Reported measurements

According to lab measurements, Nb2Sn2O7 (Fd-3m, powder, diffuse reflectance absorption edge) has a band gap of 2.3 eV.
According to lab measurements, InAs0.91Sb0.09 (F-43m, zinc blende, magneto-infrared transmission with k.p fit, 5 K) has a band gap of 0.3 eV.